Table 5. Bandgap of some solids
Material	$E_g$ (eV)
Cs2ZnSn3Se8	2.12
Cu3PSe4	1.35
Cu2CeSe3	0.22
LiGaGe2Se6	2.64
Tb4Ti(SeO)4	0.33
LaSeF (P4/nmm)	2.2
PbBi2Se4	0.32
Cs2CdGe3Se8	2.49
CdTl2Se4	0.84
Tl2SnHgSe4	1.26